Values from experiment

- Ti3Al (P63/mmc, polycrystal): Solubility limit of Mo in Ti3Al at 900 °C: Mo content (± 0.8 at.%) of the Ti3Al phase with 28.6 at.% Al in equilibrium with ordered β (Ti,Mo), the highest found between 800 and 1100 °C: value (lab-measured) 2.1 at.% Mo